LaPt4Ge12 is a metal (E_g = 0 eV).

Zr5Pt3 is a metallic conductor, and has no bandgap.

The bandgap of SmPt3Si is 0 eV, as it is metallic.

What is the bandgap of SrPt2Bi2? It has none, as it is a metal.

PtNb is metallic, so its bandgap is 0 eV.

GdPt3Si is a metal (E_g = 0 eV).